LiH3(SeO3)2 ($E_g$ = 4.9 eV) is a wide-gap material. Niobium dioxide fluoride is a wide-gap material whose band gap is 3.2 eV.